Table 7. Bandgap of some solids
Material	$E_g$ (eV)
neodymium monoselenide (NdSe)	0
neodymium indate (NdInO3)	4.13
CsNdNb2O7	3.64
NdNiO3	0.2
NdMo6Se8	0
neodymium hafnate	5.0
CsNdTa2O7	4.4
neodymium(II) oxide	0
NdZnAsO	1.9
Nd2SO2	4.28